Experimental results

- Ti0.962Al1.016W0.022 (P4/mmm, 295 K): unit cell (experimental) c = 4.071 Å
- LuP5O14 (C2/c, 298 K): unit cell (experimental) 12.52 Å³ per atom